NH4H2PO4 possesses a bandgap of approximately 6.8 eV.

Eg(CaMg2AlN3) = 3.54 eV.

VN0.80 is a metal, with no bandgap.

Niobium(III) nitride has no bandgap: it is a metal.